Values from experiment

composition, source, Debye temperature [K]
"LuNi2 (F-43m, polycrystal, calorimetric)", experimental, 278
"AgGaTe2 (I-42d, calorimetric)", experimental, 182
"CrRhAs (P-62m, calorimetric)", experimental, 232
Sm (R-3m), experimental, 169
"LaOs4Sb12 (Im-3, calorimetric)", experimental, 270
"FeSe (P4/nmm, calorimetric)", experimental, 210
"Ta0.95Zr0.05 (Im-3m, calorimetric)", experimental, 263
"CsFe2As2 (I4/mmm, ThCr2Si2-type tetragonal, calorimetric)", experimental, 275
"KCoF3 (Pm-3m, elastic, 295 K)", experimental, 435
"SrPtAs (P63/mmc, calorimetric)", experimental, 241
"TaNi2Al (Fm-3m, calorimetric)", experimental, 299
"SrAl0.9Ga0.1Ge (P-6m2, calorimetric)", experimental, 265